Band gap
- Ca0.95Mn0.05MoO4: 3.76 eV
- Mn₃Pt: 0 eV